Laboratory data

By experiment, one obtains for NdBr3 (Cmcm) a unit cell of a = 4.11 Å, b = 12.65 Å, c = 9.16 Å.

Measurements on Li0.75Ag0.25InSe2 (Pna21) yield a unit cell of a = 7.222 Å, b = 8.454 Å, c = 6.842 Å.